RbEr2AsS7 has a 2.42 eV band gap.

CaRbFe4As4 has no band gap: it is a metal.